Cu1.95Zn1.00Ge0.37Si0.64Se4
Band gap: 1.78 eV

K3Cu3Th2S7
Band gap: 2.49 eV

LaNi3Cu2
Band gap: 0 eV

Cu4SnS4
Band gap: 0.92 eV

Cu2MgSnS4
Band gap: 1.6 eV

CuGa3Se5
Band gap: 1.82 eV

BaCuTeF
Band gap: 2.3 eV

InCuSnS4
Band gap: 1.52 eV

BiCuSeO
Band gap: 0.8 eV

CsCdDySe3
Band gap: 2.57 eV